Table 2. Band gap of some solids
Material	$E_g$ (eV)
barium calcium tungstate	3.6
zirconium tungstate (ZrW2O8)	4.0
SnWO4 (α)	1.7
Bi4MoWO12	2.59
lanthanum tungsten nitride (LaWN3)	1.2
Ba2WO5	3.9